CeRu₂Si₂ has a band gap of 0 eV. It is a metal.

Ce₃Br(SiS₄)₂'s band gap is 2.82 eV.

K₂Cd₂Te₃ is a semiconductor whose band gap is about 1.93 eV.

For CdAg₂(PS₃)₂, the band gap is 2.49 eV.

Take the band gap of MnCdTe₂ to be approximately 2.1 eV.

The band gap of K₂Cd₃Te₄ (2.26 eV) is narrower than that of Pb0.9Cd0.1I2 (2.4 eV).

Cd0.9482Zn0.0518Te is a semiconductor whose band gap is 1.54 eV.

The accepted value for the band gap of CdP₂ is 2.02 eV.

Cd₂Ta₂O₇ (Eg = 3.35 eV) is a wide-gap material.